- Mn(GaSe2)2 (I-4, powder, for Mn): ordered moment (measured) 4.8 μB
- Sr2CrOsO6 (R-3, powder, for Os, 2 K): ordered moment (measured) 0.73 μB
- DyFe4Al8 (I4/mmm, for Fe): ordered moment (measured) 1 μB
- Mn2O3 (Pbca, powder, for Mn, 2 K): ordered moment (measured) 3.3 μB
- FeVO4 (P-1, the largest of three sites, along the ellipse's major axis, at 2 K, by neutron diffraction, for Fe): ordered moment (measured) 4.51 μB
- KMnSb (P4/nmm, give or take 0.1, at 11 K, by neutron diffraction, on a powder, for Mn): ordered moment (measured) 4 μB
- Cu3(PO4)2 (P-1, for Cu): ordered moment (measured) 0.68 μB
- Sr3Fe2O5Br2 (I4/mmm, at 2 K, by neutron diffraction, on a powder, for Fe): ordered moment (measured) 4.07 μB